Experimental results

Q: What unit cell has been measured for La0.34Gd0.66 (R-3m, 9-layer polytype)?
A: a = 3.67 Å, c = 26.52 Å.